ScV0.2P0.8O4 is a wide-gap material with a bandgap of 4.18 eV.

CeScO₃'s bandgap is approximately 2.91 eV.

For ScNbO₄, E_g = 4.8 eV.

ScCuCa0.05O2 is known to have a bandgap of about 3.93 eV.

Sc₆NiTe₂ is a metal (E_g = 0 eV).

Sc₅Si₃ is a metal (E_g = 0 eV).